## Cu2GeSe3 (Imm2, polycrystal): Ga fraction x on the Ge site of Cu2GaxGe1-xSe3 at which a cation-disordered cubic (F-43m) polymorph shows clearly beside the orthorhombic Imm2 phase in room-temperature powder X-ray diffraction (samples at x = 0, 0.01, 0.03, 0.05, 0.07 and 0.1)
Experimental results
value: 0.07 Ga atoms per formula unit